Band gap
- NaSbTe2: 0.47 eV
- Sr3.00N0.92O0.060Sb1.00: 1.15 eV
- BaSbPt: 0 eV
- CsHgSbSe3: 1.65 eV
- Sr3SbN: 1.15 eV
- Ge8Sb2Te11: 0.58 eV
- PbBi0.4Sb1.6Te4: 0.16 eV
- Ba2Mn2Sb2O: 0.59 eV
- La2CuSbS5: 2.06 eV
- Y4GaSbS9: 2.06 eV